Table 8. Band gap of some solids
Material	E_g (eV)
AgGaSnSe4	1.7
Sm4Se3O4	1.9
Ag2ZrF2(SeO3)2	3.12
CeSbSe2O	0.6
Ga4SnSe7	2.55
SrCdSnSe4	1.54
niobium diselenide (NbSe2)	0
Na4MgSi2Se6	2.85
ZnSe0.91Te0.09	2.42
BiCuSeO	0.8